formula	magnetic anisotropy constant (measured) [MJ/m³]
FeB (Pnma, an effective constant for the orthorhombic crystal, at room temperature)	0.4
Fe5PB2 (I4/mcm, at room temperature, on a single crystal)	0.38